Tricalcium tungstate ($E_g$ = 3.6 eV) is a wide-gap material. OsW is a metal ($E_g$ = 0 eV). Ga5V2 is metallic, so its band gap is 0 eV. The accepted value for the band gap of Bi0.6Dy0.4VO4 is approximately 2.62 eV.